In the laboratory, NbMn2 (P63/mmc, C14 Laves, MgZn2-type, 300 K) shows a unit cell of a = 4.89 Å, c = 7.997 Å.
In the laboratory, C6H4NO2 (P-1, 298 K) shows a unit cell of 9.78 Å³ per atom.
In the laboratory, C9H7ClN2S2 (P21, 298 K) shows a unit cell of 12.81 Å³ per atom.
In the laboratory, Ti0.916Nb0.168Al0.916 (P4/mmm) shows a unit cell of c = 4.064 Å.
According to lab measurements, AgC2ON6H7 (P21/c, 296 K) has a unit cell of 9.47 Å³ per atom.
According to lab measurements, Li0.37Co2.26Mn0.37O4 (Fd-3m) has a unit cell of a = 8.076 Å.
In the laboratory, Nb2O5 (C2/m) shows a unit cell of 14.64 Å³ per atom.
According to lab measurements, C17H20CuFe3NO9Te (P-1, 298 K) has a unit cell of 11.62 Å³ per atom.
According to lab measurements, ScClO (Pmmn) has a unit cell of a = 3.465 Å, b = 3.955 Å, c = 8.178 Å.
According to lab measurements, C10HgMn2O10 (P-1) has a unit cell of c = 9.479 Å.
In the laboratory, Ba0.8Sr0.2TiO3 (P4mm, tetragonal perovskite, 300 K) shows a unit cell of a = 3.978 Å, c = 4.006 Å.
According to lab measurements, La3Sn7 (Cmmm, 293 K) has a unit cell of a = 4.592 Å, b = 26.19 Å, c = 4.681 Å, 28.15 Å³ per atom.
According to lab measurements, C10H11NTe (P-1, 294 K) has a unit cell of a = 7.886 Å, b = 8.385 Å, c = 9.336 Å.
According to lab measurements, RbAg3Se2 (C2/m) has a unit cell of 24.75 Å³ per atom.
According to lab measurements, C12H12CdN12 (P-1, 193 K) has a unit cell of 11.64 Å³ per atom.
According to lab measurements, LaRh2 (Fd-3m) has a unit cell of a = 7.647 Å, 18.63 Å³ per atom.
In the laboratory, Er5(GeSb)2 (Cmce) shows a unit cell of a = 14.809 Å, b = 7.822 Å, c = 7.859 Å.
In the laboratory, Ca2FeP3H4O13 (C2/c, 298 K) shows a unit cell of 10.57 Å³ per atom.
In the laboratory, RbMgPH12O10 (Pmn21, 293 K) shows a unit cell of a = 6.896 Å, b = 6.191 Å, c = 11.341 Å, 9.68 Å³ per atom.
According to lab measurements, Cs3AlAs2 (P21/c) has a unit cell of a = 11.458 Å, b = 8.831 Å, c = 19.453 Å.
In the laboratory, TiBrO (Pmmn) shows a unit cell of a = 3.485 Å.
In the laboratory, C6H6N5Br (P21, 298 K) shows a unit cell of 11.60 Å³ per atom.
According to lab measurements, TiZn0.8Ga2.2 (Pm-3m) has a unit cell of a = 3.92 Å.
In the laboratory, CdNi (Fd-3m, 293 K) shows a unit cell of a = 11.395 Å, 15.41 Å³ per atom.
In the laboratory, Mg2CoNi5C2 (Pm-3m) shows a unit cell of a = 3.81 Å.
According to lab measurements, ZnH5C2Cl (Pbca, 140 K) has a unit cell of a = 5.932 Å, b = 21.843 Å, c = 6.38 Å, 11.48 Å³ per atom.
According to lab measurements, Mg2P2O7 (C2/m) has a unit cell of 10.69 Å³ per atom.
According to lab measurements, MoS1.2Se0.8 (P63/mmc) has a unit cell of a = 3.205 Å.
In the laboratory, LuAsO4 (I41/amd) shows a unit cell of a = 6.949 Å, c = 6.227 Å, 12.53 Å³ per atom.
According to lab measurements, ZrSe0.90 (P-6m2) has a unit cell of a = 3.551 Å, c = 3.615 Å.
According to lab measurements, PrFe5.8Ga6.2 (Immm) has a unit cell of a = 8.715 Å, c = 5.101 Å.
According to lab measurements, PrMg3 (Fm-3m) has a unit cell of a = 7.415 Å, 25.48 Å³ per atom.